Laboratory data

[experimental] Ca0.96Na0.02Mg0.93Fe0.03Cr0.02Si2O6 (C2/c, 298 K): elastic constant C33 = 245 GPa